The band gap of GaS0.37Se0.63 is 2.24 eV.

The band gap in Ga1.04In0.96P2 amounts to about 1.9 eV.